Another example is Hg₃S₂I₂, with an energy gap of 2.25 eV.

How wide is the energy gap in GeS0.15Se0.85? It's about 1.21 eV.